The gap of mercury(II) sulfide is 2.0 eV.

Eg(BaHf0.54Zr0.46S3) = 1.94 eV.

The valence and conduction bands of La₄Ge₃S₆O₆ are separated by 3.67 eV.

Ag₂S (monoclinic) is a semiconductor. Its gap is 1.0 eV.